What is the bandgap of Al0.2Ga0.8Sb? It is approximately 0.94 eV.

AuSb₂ is a metallic conductor, and has no bandgap.

The bandgap in Ge₈Sb₂Te₁₁ amounts to 0.58 eV.

With a bandgap of 1.0 eV, Cs₄CuSb₂Cl₁₂ is a semiconductor.

Cs3Bi0.8Sb1.2Br9 is a semiconductor whose bandgap is 2.45 eV.

How wide is the bandgap in Sb1.97Cr0.03Te3? It's 0.17 eV.

It takes around 0.2 eV to lift an electron across the bandgap of KHgSb.

AgSb0.3Bi2.7S5 has a 0.6 eV bandgap.

Sb2Se1.5Te1.5 is a narrow-gap material with a bandgap of approximately 0.09 eV.

LaSb is a metal (Eg = 0 eV).